Table 1. Forbidden gap of some solids
Material	Eg (eV)
Ba2Sb2O2S3	2.78
Gd3WO6Cl3	3.65
Ca4Bi6O13	2.82
SrCu2O2	3.3
BiGdO3	2.25
Sr2V2Se3O13	2.96